The bandgap is 6.5 eV for yttrium aluminium garnet (Y3Al5O12), 1.35 eV for ytterbium(II) selenide, 0 eV for ytterbium dialuminide, 0 eV for YbC6, 0 eV for YbAgCu4, 0 eV for Ge2Pd2Yb, 0 eV for Fe2Ge2Yb, 1.9 eV for NaYbSe2, 4.5 eV for NaYbO2 and 0 eV for Pb3Yb.